B2LuOs
Band gap: 0 eV

uranium dodecaboride
Band gap: 0 eV

trinickel boride
Band gap: 0 eV

NH4Zn2BO3Cl2
Band gap: 6.53 eV